CsGaS3 is known to have a band gap of 2.78 eV. The band gap in Cs2SnCl2.97Br3.03 amounts to about 3.59 eV. The band gap in Cs4GeP4Se12 amounts to 2.0 eV. E_g(CsPbBr0.9Cl2.1) = 2.72 eV. E_g(Cs4PbBr6) = 3.9 eV. CsPb2Cl0.93Br4.07 is a wide-gap material. Its band gap is 3.88 eV.